MnSb2Se4
Band gap: 0.31 eV

Nd4InSbS9
Band gap: 2.12 eV